| Crystal | Bandgap (eV) |
|---|---|
| CeFe2Ge2 | 0 |
| Mg2Ge0.6Si0.4 | 0.75 |
| Ca2Ge7O16 | 5.5 |
| Ba3S(GeOS3) | 3.63 |